Measured properties

Researchers measured CeCoIn5 (P4/mmm, powder) and found that its unit cell is a = 4.613 Å, c = 7.551 Å.
When Ca2MnO4 (I41/acd, powder, 300 K) is measured, the unit cell is a = 5.187 Å, c = 24.123 Å.
When CuH4C6N2Cl2 (P21/c, 298 K) is measured, the unit cell is 13.67 Å³ per atom.
When AgBi2S3Cl (P21/m) is measured, the unit cell is a = 7.765 Å, b = 3.999 Å, c = 10.829 Å.
Researchers measured Ti4GaC3 (P63/mmc) and found that its unit cell is a = 3.069 Å, c = 23.44 Å.
Researchers measured Sr2CrNbO6 (Fm-3m, powder) and found that its unit cell is a = 7.873 Å.
Researchers measured C14H18CoN2O5 (P1, 296 K) and found that its unit cell is 11.17 Å³ per atom.
When Nb2SnO6 (C2/c) is measured, the unit cell is 12.87 Å³ per atom.
Researchers measured Ag2BaGeSe4 (I222) and found that its unit cell is a = 7.058 Å, b = 7.263 Å, c = 8.263 Å.
Researchers measured Ca0.97Ti0.52Si1.5O5 (C2/c) and found that its unit cell is a = 6.456 Å.
Researchers measured VRhO4 (P42/mnm) and found that its unit cell is a = 4.55 Å, c = 2.91 Å.
Researchers measured H3C2SO (P-1, 153 K) and found that its unit cell is 10.92 Å³ per atom.
When C4H9Cl2Si (P-1, 150 K) is measured, the unit cell is 11.92 Å³ per atom.
When U3Sb4Ni3 (I-43d) is measured, the unit cell is a = 9.393 Å.
When AgSbTe6S16O6F30 (P-1) is measured, the unit cell is 19.08 Å³ per atom.
When CuI (F-43m) is measured, the unit cell is a = 6.044 Å.
When Sr2MgWO6 (I4/m, powder) is measured, the unit cell is a = 5.585 Å, c = 7.946 Å.
Researchers measured Sb2Au (Pa-3) and found that its unit cell is a = 6.658 Å, 24.60 Å³ per atom.
When NiFe2Se4 (C2/m) is measured, the unit cell is b = 3.54 Å.
Researchers measured ErH2ClO2 (P21/m, 140 K) and found that its unit cell is 11.92 Å³ per atom.
When La3SbI3 (I4132) is measured, the unit cell is a = 12.78 Å, 37.27 Å³ per atom.
Researchers measured Na3VS3O (Cmc21) and found that its unit cell is a = 9.667 Å, b = 11.912 Å, c = 5.885 Å, 21.18 Å³ per atom.
Researchers measured C3H3O3N7 (P-1, 150 K) and found that its unit cell is 10.86 Å³ per atom.
Researchers measured Cs2Ni(PS3)2 (P21/c) and found that its unit cell is a = 5.957 Å.